H5C3N2O2 (P-1, 150 K) | experimental | unit cell 9.47 Å³ per atom
Tb2Sn2O7 (Fd-3m, powder, cubic pyrochlore, 300 K) | experimental | unit cell a = 10.426 Å
Ca2TiSiO6 (Fm-3m) | experimental | unit cell a = 7.41 Å, 10.17 Å³ per atom
Pd0.479Pt0.454Hg0.051S0.012Rh0.004 (Fm-3m) | experimental | unit cell a = 3.906 Å
C13H4BrF7NO2 (P-1, 100 K) | experimental | unit cell 11.57 Å³ per atom
Ir (Fm-3m) | experimental | unit cell a = 3.839 Å, 14.15 Å³ per atom
NaTa3O8 (Ibam) | experimental | unit cell a = 7.242 Å, b = 10.462 Å, c = 7.001 Å, 11.05 Å³ per atom
Na2RuO3 (R-3m) | experimental | unit cell a = 3.097 Å, c = 15.97 Å
Cs3Rh2Cl9 (P63/mmc, powder, 295 K) | experimental | unit cell a = 7.171 Å, c = 17.78 Å
SrMgSn (Pnma) | experimental | unit cell a = 8.18 Å, b = 4.92 Å, c = 8.75 Å, 29.35 Å³ per atom
ScIO (C2/m) | experimental | unit cell a = 19.333 Å, b = 3.861 Å, c = 7.224 Å
RbFeO2 (Pbca, 298 K) | experimental | unit cell a = 5.757 Å, b = 11.514 Å, c = 16.283 Å, 16.86 Å³ per atom
LiCaPC2O6 (P21/c, 293 K) | experimental | unit cell 12.00 Å³ per atom
Nb5Si3 (I4/mcm) | experimental | unit cell a = 6.57 Å, c = 11.884 Å, 16.03 Å³ per atom
C11H11O (P-1, 100 K) | experimental | unit cell 8.82 Å³ per atom
ZnRh2O4 (Fd-3m, powder, cubic spinel, 300 K) | experimental | unit cell a = 8.505 Å
ScBiPd (F-43m, powder) | experimental | unit cell a = 6.427 Å
Mg0.971Fe0.029B2 (P6/mmm, 295 K) | experimental | unit cell a = 3.081 Å, c = 3.515 Å
Al0.9492Ni0.8726Ti0.1782 (Pm-3m) | experimental | unit cell a = 2.903 Å
BaZnBO3F (P-6) | experimental | unit cell a = 5.066 Å, c = 4.28 Å, 13.59 Å³ per atom
Ca3TaGa3Si2O14 (P321) | experimental | unit cell a = 8.112 Å, c = 4.986 Å, 12.35 Å³ per atom
PtSn4 (Ccce, orthorhombic PtSn4, Ccce setting) | experimental | unit cell a = 6.418 Å, b = 11.366 Å, c = 6.384 Å
Ce0.86Mn7.14O12 (C2/m, 90 K) | experimental | unit cell b = 7.351 Å
CeIr2B2 (Fddd) | experimental | unit cell a = 6.019 Å, b = 9.379 Å, c = 10.645 Å